Cu1.97Zn0.98Ge0.09Si0.93Se4
Band gap: 2.04 eV

CuRh2S4
Band gap: 0 eV

Cu1.85Zn0.66Cd0.44SnS4.1
Band gap: 1.41 eV

KHfCuS3
Band gap: 1.7 eV

EuErCuSe3
Band gap: 1.79 eV

Cu1.96Zn0.99Ge0.28Si0.74Se4
Band gap: 1.86 eV